MgO (Fm-3m) | measured | elastic constant C44 156.1 GPa
NdGaO3 (Pnma, 77 K) | measured | elastic constant C44 80.8 GPa
Ag (Fm-3m, 300 K) | measured | elastic constant C44 46.5 GPa
La1.86Sr0.14CuO4 (I4/mmm, tetragonal) | measured | elastic constant C44 67.7 GPa
URu2Si2 (I4/mmm, 4.2 K) | measured | elastic constant C44 97.2 GPa
InSb (F-43m, 0 K) | measured | elastic constant C44 31.32 GPa
Ca3TaGa3(SiO7)2 (P321, 4.2 K) | measured | elastic constant C44 39.02 GPa
Na (Im-3m) | measured | elastic constant C44 4.3 GPa
C0.9975B0.0025 (Fd-3m, doped, diamond) | measured | elastic constant C44 556.1 GPa
CdS (P63mc) | measured | elastic constant C44 14.89 GPa
TiC0.91 (Fm-3m, 300 K) | measured | elastic constant C44 179 GPa
ZnO (P63mc, at room temperature, on a single crystal) | measured | elastic constant C44 42.5 GPa